Band gap
- Li0.2Zn0.8Ge1.2Ga0.8N3: 3.16 eV
- Zn0.9Ge0.9Ga0.2N2: 3.05 eV